Values from experiment

ZrV2 (Fd-3m): Approximate entropy of the low-temperature structural transition of the cubic Laves phase V2Hf(1-x)Zr(x), given as a positive magnitude, for alloys on the HfV2 side (x below about 0.3, so more than about 70% of the Zr replaced by Hf); down from 5.5 J/(mol K) on the ZrV2 side | measured | value 2 J/(mol K)